Take the band gap of SrCuO2 to be 1.42 eV.

It takes 2.74 eV to lift an electron across the band gap of C24H26N2O2S2.

The accepted value for the band gap of SrLa2Ti3O10 is approximately 3.14 eV.

Sr5Ta4O15 is characterized by a band gap of 4.75 eV.

The conduction band of YOF lies 7.2 eV above its valence band.

Consider SnPbO3, which has a band gap of approximately 2.8 eV.